The valence and conduction bands of magnesium bromide (MgBr2) are separated by 8.2 eV.

The forbidden gap in dimagnesium cobalt pentahydride (Mg2CoH5) amounts to 2.0 eV.

The forbidden gap of MgZn is 0 eV, as it is metallic.

MgBi2O6 has a forbidden gap of 1.8 eV.

Mg3Sb1.1Bi0.9 has a 0.24 eV forbidden gap.

The conduction band of Mg3Sb1.4Bi0.6 lies approximately 0.27 eV above its valence band.